UCuSn
Band gap: 0 eV

UAuCu4
Band gap: 0 eV

CuIn3Se5
Band gap: 1.21 eV

BaCuSeF
Band gap: 3.0 eV

copper indium ditelluride (CuInTe2)
Band gap: 0.95 eV

CsHfCuSe3
Band gap: 1.2 eV